{"formula": "Na2C2 (I41/acd, powder, 298.15 K)", "source": "experimental", "formation enthalpy [kJ/mol]": 17.16}
{"formula": "FeB (Pnma, powder, 298 K)", "source": "experimental", "formation enthalpy [kJ/mol]": -71.2}
{"formula": "RhSb3 (Im-3, powder)", "source": "experimental", "formation enthalpy [kJ/mol]": -135.2}
{"formula": "Mo1.091Pt1.909 (Immm, 298.15 K)", "source": "experimental", "formation enthalpy [kJ/mol]": -110.7}
{"formula": "IrGe (Pnma)", "source": "experimental", "formation enthalpy [kJ/mol]": -66.21}
{"formula": "K3As (P63/mmc, 298 K)", "source": "experimental", "formation enthalpy [kJ/mol]": -190}
{"formula": "Ge3Bi2Te6 (R-3m, powder, 298 K)", "source": "experimental", "formation enthalpy [kJ/mol]": -266.9}
{"formula": "Zr5Al3 (I4/mcm)", "source": "experimental", "formation enthalpy [kJ/mol]": -384}